Sr₂InSbO₆ is a wide-gap material with an energy gap of 4.2 eV. SrNi₂Ge₂ is a metal, with no energy gap. Sr₃Sc₂Cu₂S₂O₅ has an energy gap of around 3.14 eV. What is the energy gap of SrOs₄As₁₂? It has none, as it is a metal. Sr2Ni0.8Zn0.2TeO6 is a wide-gap material. Its energy gap is 3.76 eV. Take the energy gap of Cu₂SrSiS₄ to be 3.04 eV.